U6Ni is metallic, so its gap is 0 eV.

UFe2Si2 is a metal, with no gap.

The gap of USb2 is 0 eV, as it is metallic.

The gap of USbTe is 0 eV, as it is metallic.